Values from experiment

- Si2N2O (Cmc21, powder): Linear compressibility along c (the 4.82 A polar axis of Cmc21), -(1/c) dc/dP, averaged over hydrostatic pressures from 0 to 23 kbar; positive means the axis shortens (uncertainty 2 in the same unit): value (measured) 25 1e-5 1/kbar
- Si2N2O (Cmc21, powder): Volume compressibility, -(1/V) dV/dP, averaged over hydrostatic pressures from 0 to 23 kbar; positive means the cell shrinks (uncertainty 4 in the same unit): value (measured) 79 1e-5 1/kbar